Band gap
- tungsten diphosphide (WP2): 0 eV
- LiCdP: 1.3 eV
- scandium monophosphide (ScP): 1.1 eV
- BaPS3: 4.3 eV